Cs2InAgBr6 ($E_g$ = 2.36 eV) is a semiconductor. Consider Ag2SeO3, which has a band gap of 3.72 eV.